| Crystal | E_g (eV) |
|---|---|
| KPb₂Br₅ | 4.12 |
| Nb₃Br₈ | 0.37 |